NdInO3 has a wider bandgap (4.13 eV) than NdNiO3 (0.2 eV). NdSe is a metal, with no bandgap. Nd4Se3O4 possesses a bandgap of about 1.87 eV.